| Crystal | $E_g$ (eV) |
|---|---|
| NaZrCuS₃ | 1.4 |
| BaMnSnS₄ | 1.9 |
| KMo₆S₈ | 0 |
| ZnGa₆Pb₅S₁₅ | 2.32 |